What is the band gap of Bi0.6Sb1.4Te3? It is about 0.18 eV. Consider Mg3Sb1.5Bi0.5, which has a band gap of 0.28 eV.